EuS's band gap is approximately 1.65 eV. The band gap of EuCo₂P₂ is 0 eV, as it is metallic. EuRu₄Sb₁₂ is metallic, so its band gap is 0 eV. EuO's band gap is around 1.12 eV. EuAu₅ is a metallic conductor, and has no band gap. The band gap of EuFe₂As₂ is 0 eV, as it is metallic. Cu₂EuGeSe₄ is characterized by a band gap of approximately 1.74 eV. Another example is Ca0.999Eu0.001MgSi2O6, with a band gap of approximately 7.9 eV. EuCdGeS₄'s band gap is around 2.5 eV. K₂EuSiSe₅ is known to have a band gap of 2.0 eV.